The accepted value for the bandgap of Cu0.11Li0.89GaO2 is about 3.0 eV.

Cu₆PS₅Br has a 2.2 eV bandgap.

CuPS₃'s bandgap is 2.2 eV.

Take the bandgap of copper zinc germanium selenide to be 1.63 eV.

Another example is CuSnCrS₄, with a bandgap of 0.9 eV.

CuInGeSe₄ ($E_g$ = 1.26 eV) is a semiconductor.